Experimental results

CaO (Fm-3m, powder, 295 K): Cd-O nearest-neighbour bond length in rock-salt CdO, the end member with all the Ca of CaO replaced by Cd, at room temperature by measurement -> value 2.347 A
GaAs (F-43m, film): Strain-corrected cubic lattice constant of the most heavily Se-alloyed GaAs layer; the lattice contracts gradually from the GaAs value as Se supply rises. The Se content, 14.7%, was estimated from this same lattice constant between GaAs and Ga2Se3, not measured independently by measurement -> value 5.6203 A
InN (P63mc, film): Mean In-N nearest-neighbour bond length with 60% of the In in InN replaced by Ga (uncertainty 0.01 A; 2.15 A in pure InN) by measurement -> value 2.12 A
TePb (Fm-3m, 20 K): Ni-Pb second-shell distance around dilute Ni (1e19 per cm3) in PbTe at 20 K, with about 3 Pb neighbours; shorter than the host's Pb-Pb distance of 4.56 A. The local structure is NiTe2-like, with some Ni-Ni neighbours, and not that of Ni on an ideal Pb site by measurement -> value 3.71 A
TiN (Fm-3m, film): (200) lattice plane spacing d200 (half the cubic lattice constant) of N-deficient TiN with 8.9 at.% B (of all atoms) on N sites; the spacing itself, up from 2.129 Å in B-free TiN0.87 by measurement -> value 2.158 A
WO3 (P21/c, nanostructure, P21/n setting): Lattice constant c, in the P21/n setting, of monoclinic WO3 with nominal 3 mol% Zn (7.68 A undoped) by measurement -> value 7.71 A
SbO2 (C2/c, powder, 296 K): Lattice constant c of beta-Sb2O4 (C2/c) under 9.2 GPa of quasi-hydrostatic (not uniaxial) compression, down from 5.4014 A at zero pressure by measurement -> value 5.2449 A
Al2O3 (R-3c, powder, 77 K): Mean Cr-O bond length in Cr2O3, the end of the Al2O3-Cr2O3 corundum series (all Al replaced), against a mean Al-O length of 1.915 A in pure Al2O3 by measurement -> value 1.98 A
CoSb3 (Im-3, 293 K): Cubic lattice constant compressed by a pressure of 10.7 GPa at 293 K, down from 9.0206 A at 0.1 GPa in the same run by measurement -> value 8.7395 A
Al2O3 (R-3c, powder, 77 K): Mean Cr-O bond length around Cr on the Al site in Al1.71Cr0.29O3 (14.5% of Al replaced), against a mean Al-O length of 1.915 A in pure Al2O3 by measurement -> value 1.965 A
Y (Im-3m, powder, 300 K): Lattice constant a (the long, layer-stacking axis) of the Fddd phase of yttrium (oF16, 16 atoms per cell), measured under 138 GPa at 300 K by measurement -> value 16.911 A
LaAlO3 (Pm-3m): Lattice constant a of cubic LaAlO3 compressed to a hydrostatic pressure of 24.81 GPa by measurement -> value 3.6686 A